TaFe2
Gap: 0 eV

Ta2Ge
Gap: 0 eV

Ba3Ta2Se9
Gap: 1.6 eV

BaTa2O6
Gap: 4.1 eV

Rb6Ta4S25
Gap: 2.35 eV

Ta2Al
Gap: 0 eV

CuTaN2
Gap: 1.5 eV

LiNb0.25Ta0.75O3
Gap: 4.18 eV

Ta
Gap: 0 eV

CsTaN2
Gap: 2.2 eV